Table 6. Band gap of some solids
Material	$E_g$ (eV)
hafnium nickel tin	0.49
Pd2SnU2	0
magnesium tin nitride (MgSnN2)	2.3
BaZnSnS4	3.25
Sr0.98Ba0.02SnO3	3.97
Ba8Sn4S15	2.31
rubidium hexachlorostannate	4.42
Li2CdSnS4	3.26
tin(IV) selenide	1.0
Ga2GeSnSe6	1.98